The band gap is 2.8 eV in LaOCuSe, against 1.45 eV in RbCu2VS4.